Bandgap
- holmium orthoferrite (HoFeO3): 2.07 eV
- HoFe0.5Cr0.5O3: 1.94 eV
- holmium orthovanadate (HoVO4): 3.79 eV
- Lu0.5Ho0.5VO4: 3.68 eV